LaGaO3
Band gap: 4.4 eV

GaTe0.6Se0.4
Band gap: 1.78 eV